Fe0.17ZrSe2 is a narrow-gap material whose bandgap is approximately 0.43 eV.

Zirconium ruthenium phosphide is metallic, so its bandgap is 0 eV.

Ba2Hf0.96Zr1.04S6 is a semiconductor whose bandgap is around 1.92 eV.

For zirconium monoboride, the bandgap is zero.

Zr₇₅Rh₂₅ is a metallic conductor, and has no bandgap.

What is the bandgap of BaHf0.54Zr0.46S3? It is 1.94 eV.

E_g(ZrSSe) = 1.46 eV.

Zr₂Fe is a metal (E_g = 0 eV).

For Re₂Zr, the bandgap is zero.

NiZr₂ is a metallic conductor, and has no bandgap.